C16H24Br2Cl2CuN2 has a band gap of around 2.09 eV. SrTiN2 possesses a band gap of approximately 1.63 eV.